The gap of BaHf0.64Zr0.36S3 (1.96 eV) is narrower than that of Rb2ZrCl4Br2 (3.78 eV). Zirconium tritelluride is a metallic conductor, and has no gap. The gap of ZrNb6 is 0 eV, as it is metallic. Zr5Re24 is metallic, so its gap is 0 eV. CsCuZrS3 possesses a gap of 1.42 eV. The gap of zirconium trialuminide is 0 eV, as it is metallic. The gap in KZrCuSe3 amounts to approximately 0.9 eV.